Ge0.969Ga0.026Mo0.005O2 ($E_g$ = 4.6 eV) is a wide-gap material. What is the band gap of ZrGeTe? It has none, as it is a metal.